SrSn0.8Al0.2O3
Band gap: 4.0 eV

strontium aluminate (SrAl₂O₄)
Band gap: 6.5 eV

MnAl₆
Band gap: 0 eV

Ga0.25Al0.75As
Band gap: 2.0 eV